Bismuth selenide iodide is a semiconductor whose bandgap is 1.32 eV.

Ca3Pd4Bi8 is a metal, with no bandgap.